Table 4. Band gap of some solids
Material	Eg (eV)
Ir₃Si₅	1.2
BaSi₂	1.3
SrAlSiH	0.63
MnSi	0
SmCo₉Si₄	0
MgSiN₂	5.6